In the laboratory, K3SnHF8 (C2/c) shows a unit cell of 16.17 Å³ per atom.

According to lab measurements, Cs3LaN18 (P-1) has a unit cell of 19.03 Å³ per atom.

In the laboratory, YbCu4Ag (F-43m) shows a unit cell of a = 7.083 Å.

According to lab measurements, Ce0.5La0.5AuGe (P63mc) has a unit cell of a = 4.46 Å, c = 8.047 Å.

According to lab measurements, CeFePO (P4/nmm, powder) has a unit cell of a = 3.919 Å, c = 8.327 Å.

According to lab measurements, La2FeCoO6 (R-3c, 293 K) has a unit cell of a = 5.49 Å, c = 13.236 Å.

In the laboratory, AgAsS2 (R-3) shows a unit cell of a = 13.98 Å, c = 9.12 Å, 21.44 Å³ per atom.

According to lab measurements, LiUPH8O10 (P4/n) has a unit cell of a = 6.955 Å, c = 9.139 Å, 10.53 Å³ per atom.